Table 2. Forbidden gap of some solids
Material	E_g (eV)
NaBr	7.5
NaSnAs	0.65
NaIn0.9Fe0.1O2	2.8
Na3Sb	1.1
NbS3 (P21/m)	0.38
Nb3O7F	3.39
Ba0.4Sr0.6Nb2O6	3.35
LiNb0.25Ta0.75O3	4.18
Nb2PdSe5	0
NbAs2	0